Band-gap energy
- CsCdYSe₃: 2.54 eV
- Cs₂ZnGe₃Se₈: 2.31 eV
- CsSnCl0.3Br2.7: 1.87 eV
- Cs₄GeP₄S₁₂: 3.1 eV
- cesium tribromocuprate(II): 1.8 eV
- CsAgPSe₃: 2.55 eV